Values from experiment

Experiment gives Ba3In2Cu2Se2O5 (I4/mmm, powder) a unit cell of a = 4.223 Å.
Experiments find that LaPd2Si2 (I4/mmm, ThCr2Si2-type tetragonal) has a unit cell of a = 4.284 Å, c = 9.862 Å.
Experiments find that C3H5N2OCl (P21/c, 173 K) has a unit cell of a = 4.269 Å, b = 10.754 Å.
Experiments find that CuAlSe2 (I-42d) has a unit cell of a = 5.604 Å.
Experiments find that CrReO4 (P42/mnm) has a unit cell of a = 4.657 Å, c = 2.867 Å.
Experiment gives LaAl0.5Si1.5 (I41/amd) a unit cell of a = 4.303 Å, c = 14.21 Å.
Experiment gives Sm4Ti(SeO)4 (C2/m, powder, 295 K) a unit cell of a = 15.892 Å, c = 9.709 Å.
Experiments find that RbVF6 (R-3, powder) has a unit cell of c = 7.55 Å.
Experiments find that BaFe1.24Ru0.76As2 (I4/mmm, 295 K) has a unit cell of a = 4.034 Å, c = 12.749 Å.
Experiment gives Dy7InCo4Ge12 (P4/m, 293 K) a unit cell of a = 10.352 Å, c = 4.178 Å, 18.66 Å³ per atom.
Experiments find that PrCdNi4 (F-43m) has a unit cell of a = 7.129 Å.
Experiments find that K2BiPWO8 (Ibca, 293 K) has a unit cell of a = 7.028 Å, b = 12.476 Å, c = 19.725 Å, 16.63 Å³ per atom.
Experiment gives NH22SnB11C5 (P-1, 150 K) a unit cell of 9.29 Å³ per atom.
Experiments find that Ho2Cu2O5 (Pna21) has a unit cell of a = 10.813 Å, b = 3.495 Å, c = 12.478 Å, 13.10 Å³ per atom.
Experiment gives CaPdAs (Pnma, powder, 295 K) a unit cell of a = 7.136 Å, b = 8.64 Å, c = 16.59 Å.
Experiments find that C8H8OS2 (P21, 300 K) has a unit cell of 10.84 Å³ per atom.
Experiments find that YbZn2As2 (P-3m1, powder) has a unit cell of c = 6.961 Å.
Experiments find that C6H5O3N3 (P21/c, 298 K) has a unit cell of 11.00 Å³ per atom.
Experiment gives Ca0.75Sr0.25Co1.90As2 (I4/mmm) a unit cell of a = 3.985 Å, c = 10.641 Å.
Experiment gives KNdS2 (R-3m) a unit cell of a = 4.163 Å.
Experiments find that K3DyV2O8 (P-3m1, 293 K) has a unit cell of a = 5.902 Å, c = 7.605 Å, 16.38 Å³ per atom.
Experiments find that NaSn (I41/acd) has a unit cell of a = 10.46 Å, c = 17.39 Å, 29.73 Å³ per atom.
Experiment gives C6H13O2N (P-1, 296 K) a unit cell of 8.17 Å³ per atom.
Experiments find that GdFeAsO (P4/nmm) has a unit cell of a = 3.915 Å, c = 8.435 Å.